Take the forbidden gap of GePb₄Se₅ to be approximately 0.35 eV.

For Li₂PbSiS₄, the forbidden gap is 2.51 eV.

It takes about 1.96 eV to lift an electron across the forbidden gap of Pb₂Pd(SeO₃)₂Cl₂.

The forbidden gap in strontium orthoplumbate (Sr₂PbO₄) amounts to 1.75 eV.